Hf2Se3S is a semiconductor. Its band gap is 1.35 eV. The band gap of Hf3Ge2 is 0 eV, as it is metallic. C6H6's band gap is about 8.0 eV. For C10H4N4S4, the band gap is approximately 2.61 eV.